| Crystal | Band gap (eV) |
|---|---|
| Bi2Ti4O11 | 3.24 |
| BiPO4 (P21/c) | 3.85 |
| Ca6Sb0.94Bi1.06N2 | 1.1 |
| Bi2Te1.6S1.4 | 0.2 |
| Ba2LaBiO6 | 1.6 |
| Cs2NaBiCl6 | 3.42 |